holmium orthoferrite
Energy gap: 2.07 eV

cesium sodium iron chloride (Cs2NaFeCl6)
Energy gap: 2.07 eV

iron monosulfide (FeS)
Energy gap: 0.1 eV

iron monosilicide (FeSi)
Energy gap: 0.06 eV

Bi2Fe4O9
Energy gap: 2.1 eV

PbFe2Te4
Energy gap: 0.55 eV

iron ditelluride (FeTe2)
Energy gap: 0.92 eV

SFMO (Sr2FeMoO6)
Energy gap: 0 eV

Fe10Ti10O35
Energy gap: 2.5 eV

iron(II) niobate (FeNb2O6)
Energy gap: 2.08 eV